gadolinium orthoaluminate
Band gap: 7.08 eV

barium bismuth niobate (BaBi2Nb2O9)
Band gap: 3.3 eV